C16H24Cl4CuN2 has a band gap of 2.53 eV.

Take the band gap of Ba3Fe2O5Cu2S2 to be approximately 1.03 eV.

Another example is Cu2V2O7, with a band gap of approximately 2.2 eV.

GaCuO2 (Pna21) (Eg = 1.47 eV) is a semiconductor.